Some typical values of the energy gap are 0 eV for UAl2, 2.95 eV for AgAlO2, 0.42 eV for FeGa2.724Al0.276, 0 eV for Am, 14.2 eV for Ar and 2.07 eV for RbSnAsS5.